With a bandgap of 3.9 eV, LiMgP0.83V0.17O4 is a wide-gap material. The bandgap in SnP2S6 amounts to 2.3 eV. E_g(AlPO4) = 8.1 eV. ScV0.1P0.9O4 (E_g = 4.24 eV) is a wide-gap material. SiP2 is a semiconductor with a bandgap of around 2.0 eV. NaTePO5 is characterized by a bandgap of around 3.83 eV.